Ba2TeO
Forbidden gap: 2.93 eV

PbIn6Te10
Forbidden gap: 1.08 eV